Table 4. Forbidden gap of some solids
Material	E_g (eV)
SrFBiS2	1.07
ZnGa6Pb5S15	2.32
Ag2S (monoclinic)	1.0
BaSnS2	2.4
SnBi2S4	0.54
RuS1.96	1.38